With a band gap of approximately 5.41 eV, DyOBr is an insulator.

The conduction band of CsBr lies around 7.3 eV above its valence band.